Table 3. Energy gap of some solids
Material	Eg (eV)
Rb6(PS5)(P2S10)	2.3
Rb2PtI6	1.33
Rb2TeCl6	2.38
Rb2HC3N3O3	4.96